Some typical values of the forbidden gap are 2.0 eV for MnS₂, 2.3 eV for NaInS₂, 0 eV for Ti₂CuS₄, 3.27 eV for Cs₂HgGe₃S₈, 2.92 eV for CsInSnS₄, 2.4 eV for Pb₃P₂S₈, 2.06 eV for Na₈Sn₂(Ge₂S₆)₂, 0.64 eV for In₆S₇, 1.0 eV for VS₄ and 2.58 eV for Ho₂S₃.